Measured properties

## Nd4Ni3O8 (I4/mmm)
Experimental results
unit cell: a = 3.91 Å, c = 25.29 Å, 12.9 Å³ per atom

## NdH6C3O9 (P-1, 293 K)
Experimental results
unit cell: 10.4 Å³ per atom

## SnZrS3 (Pnma)
Experimental results
unit cell: a = 9.19 Å, b = 3.72 Å, c = 13.84 Å

## CoSb2 (P21/c, powder)
Experimental results
unit cell: a = 6.51 Å, b = 6.39 Å, c = 6.54 Å

## SmFeAsO (P4/nmm, powder)
Experimental results
unit cell: a = 3.94 Å, c = 8.5 Å

## Cs2In3 (I-4m2)
Experimental results
unit cell: a = 6.91 Å, c = 16.51 Å, 39.4 Å³ per atom

## TaFeGe (Pnma, powder)
Experimental results
unit cell: b = 3.78 Å

## Ga2H14C4Se5N2 (C2/c, 293 K)
Experimental results
unit cell: 13.2 Å³ per atom

## Ba4LiNb3O12 (P63mc)
Experimental results
unit cell: a = 5.8 Å, c = 19.08 Å, 13.9 Å³ per atom

## ReGaSi (P4/nmm, primitive tetragonal, ordered MoSi2-related, 300 K)
Experimental results
unit cell: a = 3.19 Å, c = 8.05 Å

## Cs2NaGdCl6 (Fm-3m, powder)
Experimental results
unit cell: a = 10.79 Å

## ZrNBr (R-3m)
Experimental results
unit cell: a = 3.64 Å, c = 29.27 Å